formula, source, unit cell
"RuP (Pnma, powder, orthorhombic Pnma, 300 K)", measured, "a = 5.524 Å, c = 6.128 Å"
"Ba2MgP2O8 (P21/c, 293 K)", measured, 14.52 Å³ per atom
"Na1.14Mg1.83Al4.74Si1.23O12 (P63/m, hexagonal NAL, 300 K)", measured, "a = 8.736 Å, c = 2.77 Å"
Na3PS3O (Cmc21), measured, "a = 9.511 Å, b = 11.546 Å, c = 5.932 Å, 20.36 Å³ per atom"
NdCeI4 (C2/c), measured, c = 7.355 Å
"C3H4O2 (P21/c, 101 K)", measured, 9.33 Å³ per atom
"RuB2 (Pmmn, powder)", measured, a = 2.866 Å
"Sr2Li2AlP3O12 (P21/c, 293 K)", measured, 11.78 Å³ per atom
Co3C10ClO9 (P-1), measured, 16.85 Å³ per atom
TiN (Fm-3m), measured, "a = 4.238 Å, 9.51 Å³ per atom"
CuP4O11 (P-1), measured, 12.28 Å³ per atom
ScNiSn (Pnma), measured, c = 7.488 Å
"H7C6N (Pna21, 120 K)", measured, "a = 9.352 Å, b = 9.793 Å, c = 5.765 Å, 9.43 Å³ per atom"
Li3AlN2 (Ia-3), measured, "a = 9.48 Å, 8.87 Å³ per atom"
ThFe4P12 (Im-3), measured, "a = 7.8 Å, 13.96 Å³ per atom"
SiS2 (Ibam), measured, a = 5.564 Å